Some typical values of the band gap are 2.1 eV for ZnCdSe2, 1.64 eV for Cd0.95Be0.05Te, 2.4 eV for CsCdCeSe3 and 1.05 eV for Cd4HgTe5.